Another example is Sr3Sc2Ag2Se2O5, with a band gap of around 2.4 eV.

Ag8SiSe6 and Ag2GeS3 have band gaps of 0.97 and 1.98 eV, respectively.

The conduction band of silver dimolybdate (Ag2Mo2O7) lies about 2.63 eV above its valence band.

For Ag2BaGeSe4, $E_g$ = 1.57 eV.

The band gap is 2.43 eV in K2Ag2Sn2S6, against 1.6 eV in Ag5SbS4.

Another example is AgGaSnSe4, with a band gap of around 1.7 eV.

It takes around 1.55 eV to lift an electron across the band gap of Ag2In2GeSe6.

AgMg3 is a metal, with no band gap.